The band gap is 3.3 eV for Sr0.95Ti0.995Cu0.005O3, 4.1 eV for Bi4Ge3O12, 2.94 eV for Ba2In2O5, 3.54 eV for Rb3Ti3P5O20, 0.24 eV for Ca2Os2O7, 1.63 eV for LiBiO3, 4.9 eV for Yb2O3, 3.15 eV for Cd2GeO4, 1.7 eV for BiCoO3 and 5.75 eV for ThO2.